Laboratory data

PbS (Fm-3m): Decrease of the cubic unit-cell volume (4 formula units) of rock-salt Pb1-xCdxS per mole percent of CdS replacing PbS; linear fit V = 209.151 - 0.4389 x (mol% CdS) in cubic angstroms, over 0 to 16.27 mol% (positive means the cell shrinks) | measured | value 0.4389 A^3 per mol% CdS